Consider Cs2AgF4, which has a bandgap of around 2.2 eV.

What is the bandgap of thorium nitride fluoride? It is 3.0 eV.

What is the bandgap of BaSF? It is approximately 2.7 eV.

For cadmium fluoride, the bandgap is 8.0 eV.

The conduction band of BaCuSeF lies 3.0 eV above its valence band.

BaSrInO3F's bandgap is 4.08 eV.